Laboratory data

## EuNi2P2 (I4/mmm, calorimetric)
Measured results
Debye temperature: 276 K

## CuCrS2 (R3m, polycrystal, elastic)
Measured results
Debye temperature: 261 K

## NaF (Fm-3m, from elastic constants at 4.2 K)
Measured results
Debye temperature: 492 K

## KNiF3 (Pm-3m, elastic, 295 K)
Measured results
Debye temperature: 479 K